The band gap is 2.88 eV in BaGa2SiSe6, against 1.38 eV in Tb4O4Se3. The band gap of In4SnSe4 (1.6 eV) is narrower than that of Ag0.5Ga0.5Ge0.5Se2 (1.86 eV). E_g(AgInGeSe4) = 1.58 eV. The valence and conduction bands of FePSe3 are separated by 1.3 eV.